- NiF2 (P42/mnm, 298 K): formation enthalpy (lab-measured) -651 kJ/mol